Pd3Bi2Se2 has no band gap: it is a metal. Consider RbAgSe4, which has a band gap of 1.58 eV. The band gap of Li0.5Ag0.5GaSe2 is 2.2 eV. With a band gap of about 0.09 eV, Sb2Se1.5Te1.5 is a narrow-gap material. CuAlGeSe4 is a semiconductor whose band gap is approximately 2.25 eV. Cd5Te4Se is characterized by a band gap of 1.43 eV.